CoTa₂O₆ has a band gap of 3.22 eV. Ta₃Au is a metal (E_g = 0 eV). TaCuS₃ exhibits a band gap of approximately 1.24 eV. LiTaO₃ has a 4.7 eV band gap. The band gap of Ta₂N is 0 eV, as it is metallic. For TaIrSn, E_g = 2.4 eV.